Reported measurements

## BaGa2GeS6 (R3, in the basal plane, 300 K)
Measured results
linear thermal expansion coefficient: 12.1 10⁻⁶/K

## TaB1.92 (P6/mmm, along c, 300 K)
Measured results
linear thermal expansion coefficient: 6.6 10⁻⁶/K

## TiO2 (P42/mnm, powder, rutile, along c, 300 to 1373 K)
Measured results
linear thermal expansion coefficient: 11 10⁻⁶/K

## KY(WO4)2 (C2/c, powder, 298 to 773 K)
Measured results
linear thermal expansion coefficient: 9.43 10⁻⁶/K

## Ca5P3O12.89H0.89F0.09Cl0.04 (P63/m, in the basal plane, 295 to 1173 K)
Measured results
linear thermal expansion coefficient: 14.3 10⁻⁶/K

## CuInSe2 (I-42d, powder, along c, 300 K)
Measured results
linear thermal expansion coefficient: 7.61 10⁻⁶/K

## MgSiO3 (Pbca, along a, 293 K)
Measured results
linear thermal expansion coefficient: 8.2 10⁻⁶/K

## CsAlSiO4 (Pna21, powder, 273 K)
Measured results
linear thermal expansion coefficient: 12.1 10⁻⁶/K

## P (Cmce, powder, along a, 300 to 706 K)
Measured results
linear thermal expansion coefficient: 6.4 10⁻⁶/K

## GaFeO3 (Pna21, powder, 296 to 1368 K)
Measured results
linear thermal expansion coefficient: 9.57 10⁻⁶/K

## Ca4.88Fe0.01Na0.08Ce0.01P3.01O12F0.09Cl0.91 (P63/m, 295 to 1173 K)
Measured results
linear thermal expansion coefficient: 14.1 10⁻⁶/K

## CaS (Fm-3m, powder, 295 to 723.15 K)
Measured results
linear thermal expansion coefficient: 13.4 10⁻⁶/K